Reported measurements

By experiment, one obtains for NbGe2 (P6422, in the basal plane, 300 K) a resistivity of 54 μΩ cm. By experiment, one obtains for ThC2 (C2/c, 298 K) a resistivity of 30 μΩ cm. By experiment, one obtains for DyP (Fm-3m, film, 295 K) a resistivity of 60 μΩ cm. By experiment, one obtains for MnCuAs (P4/nmm, film, in the basal plane, 300 K) a resistivity of 160 μΩ cm.